La6Ni6P17 has no forbidden gap: it is a metal.

For CuLaPbS3, Eg = 1.5 eV.

LaNiO3 has a forbidden gap of 0 eV. It is a metal.

La3Pd4Si4 has no forbidden gap: it is a metal.

LaCo2P2 has no forbidden gap: it is a metal.

La3LuSe6 has a 1.26 eV forbidden gap.

What is the forbidden gap of CsZnLaTe3? It is about 2.12 eV.

For LaTmS3, the forbidden gap is around 1.6 eV.

For LaS0.254Se0.746F, Eg = 2.28 eV.

LaNiAl is a metallic conductor, and has no forbidden gap.